The valence and conduction bands of SrY2O4 are separated by 6.1 eV.

E_g(InBO3) = 5.3 eV.

LiIO3 has a band gap of about 4.37 eV.

The band gap of Zn0.9Ga0.1N0.1O0.9 is about 2.82 eV.